| Crystal | Band gap (eV) |
|---|---|
| YPd2Pb | 0 |
| PbSeO4 | 4.3 |